Cs3Bi0.8Sb1.2Br9 possesses a band gap of around 2.45 eV.

BaBrF has a band gap of 8.3 eV.

RbGeBr3 has a band gap of 2.74 eV.

InBr's band gap is 2.13 eV.